formula & method & Eu2+ Stokes shift [eV] \\
\hline
NaBr (Fm-3m) & experiment & 0.13 \\
SrAl4O7 (C2/c) & experiment & 0.47 \\
SrBPO5 (P3121) & experiment & 0.29 \\